Table 3. Band gap of some solids
Material	E_g (eV)
GdV₂BiO₈	2.6
Pb₅(VO₄)₃Cl	2.99
trivanadium silicide (V₃Si)	0
vanadium(V) oxide (V₂O₅)	2.24
V₃Ni	0
V₃Ge₂	0
TaV₂	0
Cs₂LiVO₄	3.7
RhV₃	0
YVO₃	1.7